Table 4. Band gap of some solids
Material	E_g (eV)
FeSi4P4	1.18
Fe3Al	0
Cs2FeAgCl6	1.55
Fe0.17ZrSe2	0.43